Table 9. Bandgap of some solids
Material	$E_g$ (eV)
cobalt orthogermanate	3.16
CeCoSi	0
cobalt sesquioxide (Co2O3)	1.8
Co2CrAl	0
Sr2Co(BO3)2	3.5
Sc3CoC4	0